CoSbS is known to have a gap of 0.69 eV.

CoAs is a metal, with no gap.

$E_g$(CoPS) = 0.4 eV.

For FeCo, the gap is zero.